| Material | Eg (eV) |
|---|---|
| ZnSe | 2.7 |
| TlBiP₂Se₆ | 1.23 |